The band gap is 1.35 eV for Hf₂Se₃S, 0 eV for hafnium trialuminide (HfAl₃), 0 eV for HfRe₂, 1.94 eV for BaHf0.54Zr0.46S3, 0 eV for hafnium digermanide (HfGe₂), 0 eV for CuGe₂Hf, 0.6 eV for HfGeTe₄, 1.66 eV for HfS1.36Se0.64, 0.1 eV for Hf0.3Ti0.7Se2 and 1.92 eV for Ba2Hf0.96Zr1.04S6.